RbPb₂Cl₅ is characterized by a bandgap of about 4.83 eV.

The conduction band of CuSe₂Cl lies 1.45 eV above its valence band.